Ca2Sn is a semiconductor with a bandgap of 0.9 eV. For Li2NiSn3S8, Eg = 1.35 eV. Another example is SnCl2, with a bandgap of 3.9 eV. Bi12SnO20 is a semiconductor whose bandgap is 2.86 eV. Another example is Rb2SnCl6, with a bandgap of about 4.42 eV. Take the bandgap of SnS1.6Se0.4 to be 1.9 eV. The bandgap of Cu2MgSnS4 is 1.6 eV. The bandgap in RbSn2Br5 amounts to 3.08 eV. With a bandgap of approximately 2.62 eV, Li2MgSnSe4 is a semiconductor. Ag8SnSe6 is a semiconductor whose bandgap is 0.82 eV.